Cs₂Au₂Br₆ is a semiconductor whose energy gap is 1.6 eV. CsSnBr2.01Cl0.99 (Eg = 2.1 eV) is a semiconductor. NaBrO₃ has a wider energy gap (4.85 eV) than BiTeBr (0.62 eV).